LaNiO₃
Bandgap: 0 eV

calcium diphosphate (Ca₂P₂O₇)
Bandgap: 8.3 eV

Sb₄Cl₂O₅
Bandgap: 3.4 eV

sodium manganese phosphate
Bandgap: 5.18 eV

(Al0.17Ga0.83)2O3
Bandgap: 4.98 eV

red copper oxide
Bandgap: 2.1 eV